E_g(HfS1.2Se0.8) = 1.66 eV.

Bismuth(III) selenide is a narrow-gap material. Its band gap is approximately 0.27 eV.

It takes 2.11 eV to lift an electron across the band gap of EuAgSeF.

What is the band gap of tungsten diselenide (WSe₂)? It is 1.2 eV.

For TlMo₆Se₈, the band gap is zero.

The accepted value for the band gap of Ba₃Ta₂Se₉ is around 1.6 eV.